formula	elastic constant C66 (measured) [GPa]
NaAlSi3O8 (P-1)	34
KP(HO2)2 (I-42d, 295 K)	6.2
Ca2MgSi2O7 (P-421m, 295 K)	54
GaAsO4 (P3121, by Brillouin spectroscopy, on a single crystal)	19